E_g(Zn0.51Mn0.49Ga2Se4) = 2.38 eV. Zn3In2S6's gap is 2.81 eV. Cu1.92Zn0.98Ge0.18Si0.85Se4 has a wider gap (1.95 eV) than zinc ferrite (ZnFe2O4) (1.9 eV). For zinc metal (Zn), the gap is zero. E_g(Zn5CdSe6) = 2.43 eV.